The gap of NbPtGe is 0 eV, as it is metallic. PrO2 is a semiconductor with a gap of around 2.0 eV. Praseodymium sesquioxide possesses a gap of about 3.8 eV. PrLuSe3 is a semiconductor whose gap is around 1.56 eV.